Consider Pb3MgNb2O9, which has a bandgap of 3.41 eV. The conduction band of KH2PO4 lies 7.0 eV above its valence band. $E_g$(Zn4B6O12Se) = 4.42 eV. The bandgap of TiO2 (rutile) (3.0 eV) is narrower than that of LaMg0.6667Ta0.3333O3 (4.6 eV). NaVO3's bandgap is about 3.1 eV.